Experimental results

By experiment, one obtains for BaFe12O19 (P63/mmc, film, M-type hexaferrite (magnetoplumbite)) a highest zone-centre phonon of 720 cm⁻¹.